- Y2Rh3Ga (R-3m, polycrystal): unit cell (measured) c = 11.831 Å
- Y1.5Ce0.5Si3N4O3 (P-421m): unit cell (measured) a = 7.643 Å, c = 4.949 Å
- Sr2PdO3 (Immm): unit cell (measured) a = 3.544 Å, b = 3.97 Å, c = 12.84 Å, 15.05 Å³ per atom
- SbO2 (C2/c): unit cell (measured) a = 12.061 Å, b = 4.836 Å, c = 5.383 Å
- Tl2Mn2O7 (Fd-3m): unit cell (measured) a = 9.891 Å
- SeBr4 (P31c): unit cell (measured) a = 10.2 Å, c = 30.351 Å, 34.18 Å³ per atom
- BaAl9Fe2 (P6/mmm, 295 K): unit cell (measured) a = 8.013 Å, c = 3.934 Å
- H7C6NO (C2/c, 100 K): unit cell (measured) 9.85 Å³ per atom